{"formula": "In0.98Ga0.02N (P63mc, 295 K)", "source": "measured", "thermal conductivity [W/(m K)]": 73}
{"formula": "CuGaTe2 (I-42d, polycrystal, 97% dense, 300 K)", "source": "measured", "thermal conductivity [W/(m K)]": 5.5}
{"formula": "GeSe (P63mc, in the basal plane, subtracted, 295 K)", "source": "measured", "thermal conductivity [W/(m K)]": 2.3}
{"formula": "MoS2 (P63/mmc, in the basal plane, 295 K)", "source": "measured", "thermal conductivity [W/(m K)]": 105}
{"formula": "SiO2 (P3221, powder, 295 K)", "source": "measured", "thermal conductivity [W/(m K)]": 7.2}
{"formula": "Hg0.6Cd0.4Te (F-43m, 298 K)", "source": "measured", "thermal conductivity [W/(m K)]": 0.92}
{"formula": "SiO2 (P3121, in the basal plane, 300 K)", "source": "measured", "thermal conductivity [W/(m K)]": 6.2}
{"formula": "Ga2NiO4 (Fd-3m, 40 nm, 295 K)", "source": "measured", "thermal conductivity [W/(m K)]": 4}